Some typical values of the band gap are 2.26 eV for CsSnCl1.5Br1.5, 1.01 eV for Cu1.95Zn1.1Sn0.96Se4, 1.38 eV for Cs2SnI5.28Cl0.72, 1.63 eV for Cu2BaSnSe2S2, 2.29 eV for Rb2SnBr5.5I0.5 and 0.94 eV for Cu2CdSnSe4.